DyOCl
Bandgap: 5.72 eV

BiMnVO₅
Bandgap: 1.8 eV

Lu₂SiO₅
Bandgap: 6.6 eV

Sr₂ZnCu₂(SeO)₂
Bandgap: 2.16 eV